RbZn₂BO₃Cl₂ ($E_g$ = 6.26 eV) is an insulator. For ZnSnO₃, $E_g$ = 3.5 eV. ZnSnAs₂ is a semiconductor whose band gap is 0.7 eV. ZnSb and Sr₂ZnGe₂O₇ have band gaps of 0.56 and 4.31 eV, respectively. LiZnN and Zn₂NCl have band gaps of 1.98 and 3.21 eV, respectively. Zn(OH)F is known to have a band gap of 3.6 eV. ZnO has a band gap of around 3.35 eV. Zn0.9Ga0.1N0.1O0.9 is known to have a band gap of around 2.82 eV.